La2Mo3O12
Band gap: 3.6 eV

NdNiO3
Band gap: 0.2 eV

Ba2CoO2Ag2Se2
Band gap: 1.49 eV

ZnO
Band gap: 3.35 eV